Some typical values of the bandgap are 0 eV for URuSn and 0 eV for UIrSi3.